| Crystal | E_g (eV) |
|---|---|
| CsCdAuS₂ | 3.06 |
| BaAu₂S₂ | 2.49 |